RuN2 (Pnnm): Lattice constant c (Pnnm) at a pressure of 28 GPa, down from 270.7 pm at ambient pressure | lab-measured | value 261.6 pm